Measured properties

Experiment gives CdTe (F-43m, of the heavy hole) a hole mass of 0.72 mₑ.